- MoP (P-6m2, powder, 295 K): Lattice constant c (absolute value) under 10.3 GPa of hydrostatic pressure at room temperature; it shrinks from 3.1993 A at 0.8 GPa in the same run: value (experimental) 3.1708 A
- FeSi (P213, film): Cubic lattice constant (one formula unit per cell) that FeSi takes in the CsCl (B2) structure in place of its usual P213 (B20) structure, in thin epitaxial films on Si(111) at ambient pressure: value (experimental) 2.77 A
- Ta (P42/mnm): cubic lattice constant of bcc alpha-Ta, the usual bulk phase: value (experimental) 3.303 A
- SrNbO3 (Pm-3m, powder): Shorter edge a of the pseudo-tetragonal perovskite subcell of orthorhombic, octahedrally tilted SrNbO3; the tilting splits the cubic edge into a = 4.025 A and c = 4.032 A. Neutron data on this form fit Cmcm and Pnma equally well, and the authors chose Pnma for its smaller cell; the subcell does not depend on that choice: value (experimental) 4.025 A